The accepted value for the bandgap of Ti0.875V0.125O2 is 2.59 eV.

Li2Nd2Ti3O10 (Eg = 3.65 eV) is a wide-gap material.

The bandgap of PrTi2Al20 is 0 eV, as it is metallic.

The accepted value for the bandgap of Ti(SnO2)2 is 1.5 eV.